Experiment gives EuCeCuS3 (Pnma, powder) a unit cell of a = 8.103 Å, b = 4.039 Å, c = 15.904 Å.
Experiments find that PBrNF (Cmc21) has a unit cell of a = 12.514 Å, b = 10.144 Å, c = 7.987 Å, 21.12 Å³ per atom.
Experiments find that Rb2UBr4O4 (P-1, 100 K) has a unit cell of 28.93 Å³ per atom.
Experiment gives C10H15N3O8 (P1, 291 K) a unit cell of a = 5.371 Å, b = 7.637 Å, c = 8.46 Å.
Experiment gives VAgP2S6 (P2/c) a unit cell of 20.47 Å³ per atom.
Experiments find that TaB (Cmcm) has a unit cell of a = 3.276 Å, b = 8.669 Å, c = 3.157 Å, 11.21 Å³ per atom.
Experiment gives CuH12Au2C8S2N4O2 (C2/c, 293 K) a unit cell of 14.14 Å³ per atom.
Experiment gives C3H8N10O4 (P-1, 163 K) a unit cell of a = 6.553 Å, b = 8.471 Å, c = 9.078 Å.